Experimental results

compound	unit cell (experimental)
Fe4As5O13 (P-1)	a = 8.924 Å
LaN (Fm-3m)	a = 5.27 Å, 18.30 Å³ per atom
IrTe2 (P-1, 20 K)	a = 3.949 Å, b = 6.645 Å, c = 14.405 Å
C16H2Br2F10N4 (P-1, 100 K)	a = 4.959 Å, b = 8.559 Å, c = 10.259 Å
CaV2O5 (Pmmn)	c = 4.89 Å
BaFe2Se4O12 (P2/c)	14.66 Å³ per atom
Yb4Rh7Sb6 (Im-3m)	a = 8.659 Å
Ta3B4 (Immm)	a = 3.13 Å, b = 3.29 Å, c = 14 Å, 10.30 Å³ per atom
FeBiS2Br (C2/m, powder)	a = 12.497 Å, b = 3.881 Å, c = 9.371 Å
H6C2NO2 (P2/c, 298 K)	8.08 Å³ per atom
Sr2YbRuO6 (P21/c, powder)	a = 5.743 Å, b = 5.743 Å
Y3Al5O12 (Ia-3d, 293 K)	a = 12 Å, 10.80 Å³ per atom
BaTlVO4 (Pnma)	a = 7.889 Å, b = 5.889 Å, c = 10.397 Å, 17.25 Å³ per atom
C10H14B2Cl4N2O4Pt (P-1, 293 K)	11.71 Å³ per atom
NiP (Pbca)	a = 4.881 Å, b = 6.89 Å, c = 6.05 Å, 12.72 Å³ per atom
CsZnInF6 (Fd-3m)	a = 10.58 Å
SrFe2O4 (P21/c)	14.32 Å³ per atom
SmFeO3 (Pnma, powder, 301 K)	c = 5.398 Å
Ba2CuTe0.9W0.1O6 (C2/m, monoclinic hexagonal-perovskite derivative, 300 K)	a = 10.228 Å, b = 5.722 Å, c = 10.096 Å
Ba2CaUO6 (P21/c, powder)	a = 6.161 Å, b = 6.119 Å
Ca0.995Er0.005F2.005 (Fm-3m, nanostructure)	a = 5.471 Å
Cs2TeBr6 (Fm-3m, powder)	a = 10.869 Å
BaTiSi3O9 (P-6c2)	a = 6.6 Å, c = 9.71 Å, 13.08 Å³ per atom
Ba4PrMn3O12 (R-3m)	a = 5.794 Å, c = 28.572 Å, 13.85 Å³ per atom
HoZn3 (Pnma)	a = 6.697 Å, b = 4.365 Å, c = 10.099 Å, 18.45 Å³ per atom
BH5C6O2F2 (P21/c, 100 K)	10.20 Å³ per atom
YAuSn (P63mc)	c = 7.373 Å
Ca2Zn2CuP3 (P63/mmc)	a = 4.048 Å, c = 21.466 Å, 19.04 Å³ per atom
Pd2Mo3N (P4132, powder)	a = 6.818 Å
Fe0.42Pd0.58 (P4/mmm)	c = 3.74 Å
Sr2ScFeAsO3 (P4/nmm)	a = 4.049 Å
Sb2S3 (Pnma)	a = 11.314 Å, b = 3.837 Å, c = 11.234 Å